ThNi5 is a metal ($E_g$ = 0 eV).

Th3As4 exhibits a band gap of 0.43 eV.